The band gap of Tm is 0 eV, as it is metallic.

B4Ir4Tm has a band gap of 0 eV. It is a metal.

The conduction band of Tm(IO3)3 lies around 4.1 eV above its valence band.

The band gap of Tm2Fe3Si5 is 0 eV, as it is metallic.